It takes about 6.2 eV to lift an electron across the energy gap of potassium nickel trifluoride (KNiF3). BaCuTeF is characterized by an energy gap of approximately 2.3 eV. The conduction band of EuAgSeF lies around 2.11 eV above its valence band. The energy gap in SnB2O3F2 amounts to around 5.1 eV.